| Compound | $E_g$ (eV) |
|---|---|
| Sr2ZnCu2(SeO)2 | 2.16 |
| Na2CaV4O12 | 2.92 |
| SrTaO2N | 2.1 |
| BiTaO4 | 2.7 |